Values from experiment

When C5H5FS (P-1, 296 K) is measured, the unit cell is 10.82 Å³ per atom.